Co4Sc5Si10
Band-gap energy: 0 eV

Co2GeO4
Band-gap energy: 3.16 eV

Li2CoSn3S8
Band-gap energy: 1.36 eV

BaCoSO
Band-gap energy: 1.3 eV